composition & method & value [dimensionless (per unit strain)] \\
\hline
SiO2 (P3121): Photoelastic coefficient p13 of alpha-quartz: change of the inverse optical (electronic) permittivity in the basal plane per unit tensile strain along c, other strains zero. Positive means tension along c lowers the permittivity. Under biaxial (0001) strain it enters only through the relaxation of c & experiment & 0.27 \\